Some typical values of the bandgap are 1.9 eV for PbO (tetragonal), 2.58 eV for lithium iron(III) diphosphate, 6.5 eV for yttrium aluminum garnet, 3.6 eV for stannic oxide (SnO2), 3.79 eV for ytterbium vanadate, 2.06 eV for strontium iron niobate, 0.84 eV for cadmium oxide, 4.9 eV for Zn3Pb3TeP2O14, 1.86 eV for Sr2GaO3CuSe and 5.1 eV for lithium nickel phosphate.